Reported measurements

| formula | unit cell, measured |
|---|---|
| LuCrO3 (Pnma, powder, orthorhombic perovskite (GdFeO3 type), Pnma setting, 295 K) | a = 5.502 Å, b = 7.481 Å, c = 5.179 Å |
| Zr2TlC (P63/mmc) | a = 3.36 Å, c = 14.78 Å |
| GdTaO4 (C2/c) | b = 11.07 Å |
| CdH14C10N4 (P3221, 150 K) | a = 8.633 Å, c = 13.74 Å, 10.19 Å³ per atom |
| Mg(BeN)2 (P-3m1) | a = 2.955 Å, c = 5.088 Å |
| Ca10(PO4)6(OH)2 (P63/m, powder, hexagonal apatite) | a = 9.424 Å, c = 6.885 Å |
| TmIr (Pm-3m) | a = 3.353 Å, 18.85 Å³ per atom |
| Cu3P2O8 (P-1) | 10.82 Å³ per atom |
| EuCo2Si2 (I4/mmm, powder, 30 K) | a = 3.913 Å, c = 9.825 Å |
| Mg3Bi2 (P-3m1, powder) | a = 4.654 Å, c = 7.388 Å |
| LaSb2 (Cmce, powder) | a = 6.316 Å, b = 6.197 Å, c = 18.495 Å |
| EuAg4Sb2 (R-3m, trigonal CaCu4P2-type, hexagonal setting, 300 K) | a = 4.719 Å, c = 24.661 Å |
| TaAgP4O13 (P212121) | a = 7.065 Å, b = 8.255 Å, c = 17.41 Å, 13.36 Å³ per atom |
| CoC2(SN)2 (C2/m, powder, 1.5 K) | a = 10.612 Å, b = 3.709 Å, c = 6.14 Å |
| Ni0.2Co1.8B (I4/mcm, nanostructure, 293 K) | a = 5.018 Å, c = 4.203 Å |
| KNbCu2Se4 (Ama2) | a = 7.645 Å, b = 18.791 Å, c = 5.663 Å, 25.42 Å³ per atom |
| Sn0.99Co0.01O2 (P42/mnm, nanostructure) | a = 4.747 Å, c = 3.201 Å |
| Nb(SCl)2 (C2/m) | a = 6.278 Å, b = 11.091 Å, c = 6.693 Å |
| TiBr3 (P-1) | 27.89 Å³ per atom |
| NpSb (Fm-3m, 300 K) | a = 6.254 Å |
| Ho3Ni19B10 (C2/m) | 10.37 Å³ per atom |
| KTa3CuO9 (Pnc2) | a = 8.85 Å, b = 10.144 Å, c = 7.629 Å, 12.23 Å³ per atom |
| Tc2O5F4 (P21/c, 133 K) | 14.42 Å³ per atom |
| C10H22MnN4O16P4 (P-1, 291 K) | 9.59 Å³ per atom |